Another example is SmInO3, with a gap of 4.12 eV. SmFeO3 is characterized by a gap of about 2.06 eV. Take the gap of RbSmGeSe4 to be around 2.2 eV. The gap of Sm is 0 eV, as it is metallic.